Some typical values of the energy gap are 0.9 eV for KZrCuSe3, 0 eV for zirconium ruthenium phosphide (ZrRuP), 1.97 eV for BaZrN2, 0 eV for Pd2ZrAl, 0 eV for zirconium monoarsenide (ZrAs) and 0 eV for Zr2Fe.